For Ce₇Rh₃, the band gap is zero.

GdRh₃C has a band gap of 0 eV. It is a metal.